Experimental results

compound, source, bulk modulus [GPa]
"BAsO4 (I-4, powder)", experimental, 49
"CdSe (P63mc, wurtzite)", experimental, 53
"FeCo (Im-3m, 300 K)", experimental, 188
BaCrO4 (Pnma), experimental, 53
"CoAg3(CN)6 (P-31m, powder, 295 K)", experimental, 6.5
"AgInTe2 (I-42d, powder)", experimental, 34.01
"LaMn7O12 (C2/m, powder, 295 K)", experimental, 164.2
Si3N4 (P63), experimental, 259